Values from experiment

- Si2Mo (I4/mmm): Highest Nb content at which combustion-synthesised Mo(1-x)NbxSi2 (Nb replacing Mo, not Si) was a homogeneous tetragonal C11b solid solution; with more Nb the hexagonal C40 phase also appears. The source gives the same limit for Nb and V: value (experimental) 5 at.% Nb